Reported measurements

Q: What Vickers hardness has been measured for ZnAl2O4 (Fd-3m, polycrystal)?
A: 12 GPa.

Q: What Vickers hardness has been measured for SrY2O4 (Pnma, polycrystal, 99% dense, load 9.8 N)?
A: 9.2 GPa.

Q: What Vickers hardness has been measured for Pt2.016Ir0.012Fe0.983Ni0.962Cu0.027 (P4/mmm, load 0.49 N)?
A: 4.7 GPa.

Task: give the experimental result for NaNO3 (R-3c).
Answer: Vickers hardness 0.22 GPa

Task: give the experimental result for Al4SiC4 (P63mc, polycrystal).
Answer: Vickers hardness 11 GPa

Q: What Vickers hardness has been measured for FeTe2 (Pnnm)?
A: 2.5 GPa.

Task: give the experimental result for V5SiB2 (I4/mcm).
Answer: Vickers hardness 20 GPa

Task: give the experimental result for As2S3 (P21/c, load 0.98 N).
Answer: Vickers hardness 0.57 GPa

Task: give the experimental result for Ta (Im-3m, polycrystal).
Answer: Vickers hardness 0.87 GPa

Q: What Vickers hardness has been measured for BP (F-43m, polycrystal, load 4 N)?
A: 29 GPa.

Q: What Vickers hardness has been measured for MgSiO3 (Pnma)?
A: 18 GPa.

Q: What Vickers hardness has been measured for PbS (Fm-3m, polycrystal)?
A: 0.72 GPa.

Q: What Vickers hardness has been measured for TiCr2 (P63/mmc, polycrystal, load 4.9 N)?
A: 8.3 GPa.

Q: What Vickers hardness has been measured for HfMoNbTaW (Im-3m, load 49 N)?
A: 5.6 GPa.

Task: give the experimental result for ScAl3 (Pm-3m, polycrystal, load 1.96 N).
Answer: Vickers hardness 1.2 GPa

Q: What Vickers hardness has been measured for ZrAl3 (I4/mmm)?
A: 4.3 GPa.

Q: What Vickers hardness has been measured for TiAl3 (I4/mmm)?
A: 3.6 GPa.

Q: What Vickers hardness has been measured for CaB6 (Pm-3m, load 0.29 N)?
A: 26 GPa.

Task: give the experimental result for V5Ge3 (I4/mcm, polycrystal).
Answer: Vickers hardness 9 GPa

Task: give the experimental result for PtAs2 (Pa-3).
Answer: Vickers hardness 11 GPa

Q: What Vickers hardness has been measured for MgZn2 (P63/mmc, polycrystal, load 0.245 N)?
A: 3.2 GPa.

Task: give the experimental result for BiF3 (Fm-3m, load 0.98 N).
Answer: Vickers hardness 1.5 GPa

Q: What Vickers hardness has been measured for Tl8.4Pb1.2Gd0.4Te6 (I4/m, load 0.2 N)?
A: 1.2 GPa.

Q: What Vickers hardness has been measured for AlIr (Pm-3m, polycrystal)?
A: 11 GPa.